barium selenide (BaSe)
Band gap: 3.7 eV

lanthanum monoselenide (LaSe)
Band gap: 0 eV

Nd4Se3O4
Band gap: 1.87 eV

Ba3Sn0.87Bi2.13Se8
Band gap: 0.79 eV